BaIn₂O₄ has a gap of 2.8 eV.

Pb₂Pd(SeO₃)₂Cl₂ possesses a gap of 1.96 eV.

Going from BiMnO₃ to H₂O, the gap rises from 0.9 eV to 7.4 eV.